| Crystal | Eg (eV) |
|---|---|
| BiSbYO4Cl | 2.35 |
| Y3Os8B6 | 0 |